Band gap
- Li3AlN2: 4.4 eV
- LiInSe2: 2.86 eV
- Cs2LiYBr6: 5.7 eV
- LiLaMgWO6: 3.7 eV
- Li2ZnSiS4: 3.9 eV
- Lu3Ga5O12: 5.53 eV